Values from experiment

## Mg3V2O8 (Cmce, powder): Approximate solubility limit of Nb on the V site of Mg3V2O8 fired in air at 1423 K, as the share of V atoms replaced; with more Nb the cell stops growing and MgNb2O6 separates
Measured results
value: 4 % of V sites